Cadmium monoxide is characterized by a bandgap of 0.84 eV. La3WO6Cl3 is a wide-gap material with a bandgap of 3.84 eV. Lithium gallate is an insulator with a bandgap of 5.6 eV. Take the bandgap of sodium indate to be around 3.9 eV.